Some typical values of the forbidden gap are 0.81 eV for GaAs0.5Sb0.5, 0.26 eV for Ca(ZnSb)₂, 0.29 eV for Cu2.95SbSe4, 0.9 eV for chromium antimony trisulfide, 0.7 eV for chromium antimony triselenide and 0.45 eV for cadmium antimonide (CdSb).